Experimental results

compound & method & band gap [eV] \\
\hline
TlBiP2S6 (P21, optical) & experiment & 1.8 \\
GaAs0.945Sb0.055 (F-43m, film, 46.3 nm, room-temperature photoluminescence, 300 K) & experiment & 1.3 \\
Zn0.9Ge0.9Ga0.2N2 (Pna21) & experiment & 3.0 \\
As (Cmce, quoted from a scanning tunnelling study) & experiment & 0.3 \\
CuInS2 (I-42d, chalcopyrite, photoluminescence, 4.2 K) & experiment & 1.6 \\
GaSe (R3m, film, 2 layers, Scanning tunnelling spectroscopy, 77 K) & experiment & 3.0 \\
GaSe (P63/mmc, photoluminescence peak, 295 K) & experiment & 2.0 \\
Bi2Se3 (R-3m, rhombohedral alpha) & experiment & 0.3 \\
NaIn5S8 (Fd-3m, optical gap) & experiment & 2.4 \\
SrCl2 (Fm-3m, Cl K and L2) & experiment & 7.5 \\
Ba2CaWO6 (I4/m, powder, diffuse reflectance) & experiment & 3.6 \\
AgCuS (Cmc21, powder, room-temperature orthorhombic (beta), diffuse reflectance, 300 K) & experiment & 1.2 \\